| Compound | Band gap (eV) |
|---|---|
| NaInO2 | 3.9 |
| NaI | 5.9 |
| NaFe(WO4)2 | 2.3 |
| NaTaO3 | 4.0 |
| Na(FeSb3)4 | 0 |
| BiNa | 0 |
| Ba3NaN | 0 |
| K2Na2Sn3S8 | 2.38 |
| NaCu2O2 | 2.25 |
| NaAl(MoO4)2 | 4.5 |